{"formula": "TiO2 (I41/amd, film): Hall density of conduction electrons in a polycrystalline anatase film with Sb on 1.1% of cation sites (Sb acts as a donor; the undoped film was too resistive to measure)", "source": "experimental", "value [1e19 cm-3]": 1.5}